Yb2AlSi2 is a metal ($E_g$ = 0 eV).

The conduction band of Lu0.5Yb0.5VO4 lies 3.66 eV above its valence band.